The band gap is 0.22 eV for Bi₂Te₂S, 2.4 eV for BiZn₂VO₆, 2.07 eV for Cs₃Bi₂I₆Cl₃, 0.22 eV for bismuth monobromide, 0.5 eV for LaBiSSeO, 1.8 eV for BiMnVO₅, 0.29 eV for Pb₇Bi₄Se₁₃, 1.92 eV for PbBi₂O₆, 2.52 eV for Cs3Bi1.6Sb0.4Br9 and 0 eV for dysprosium bismuthide (DyBi).